Band-gap energy
- Tl3SbS3: 1.8 eV
- Mn2Ga2S5: 1.58 eV
- C30H38N2O2S2: 2.52 eV
- SrS: 4.1 eV
- FeTa3S6: 0 eV
- Cd4GeS6: 2.52 eV